Table 6. Bandgap of some solids
Material	$E_g$ (eV)
RbHfCuSe3	1.2
CuGa0.95In0.05Se2	1.65
Cu3SbSe4	0.31
Sr2InO3CuS	2.29
NaHfCuSe3	1.3
MgCu2O3	1.0
Cu2.05Mn0.98Sn0.99Se4	1.21
CuNbN2	1.3
KMnCuTe2	0.95
CuCd2InSe4	1.05